The conduction band of EuErCuS3 lies around 1.93 eV above its valence band. It takes 1.85 eV to lift an electron across the band gap of EuH2. Eu3Ag2Ge2Se8 is a semiconductor whose band gap is 2.0 eV. Eu has no band gap: it is a metal. The band gap of EuGePt is 0 eV, as it is metallic. EuTe is known to have a band gap of around 2.0 eV. For EuMn2P2, the band gap is 0.68 eV. $E_g$(Eu(MgBi)2) = 0.3 eV. Ba1.9Eu0.1MgSi2O7 is an insulator whose band gap is about 6.89 eV. $E_g$(Ca0.999Eu0.001MgSi2O6) = 7.9 eV.